HgEuSnS4 is a semiconductor with a bandgap of 2.14 eV. What is the bandgap of Tl4SiS4? It is approximately 2.2 eV. What is the bandgap of Na8Sn2(Ge2S6)2? It is 2.06 eV. What is the bandgap of Ga2S3? It is approximately 2.84 eV. With a bandgap of 1.8 eV, CdEr2S4 is a semiconductor. C14H8S2's bandgap is 3.25 eV. La3AsS5Br2 has a wider bandgap (2.83 eV) than BaSF (2.7 eV). For BaHf0.331Zr0.669S3, the bandgap is 1.88 eV. The bandgap of Co3In2S2 is 0 eV, as it is metallic.